For Sr3BiN, Eg = 0.89 eV. Ti3N4 is a semiconductor with a band gap of about 0.93 eV. MnZn(GeN2)2 has a 2.6 eV band gap. It takes 6.53 eV to lift an electron across the band gap of NH4Zn2BO3Cl2.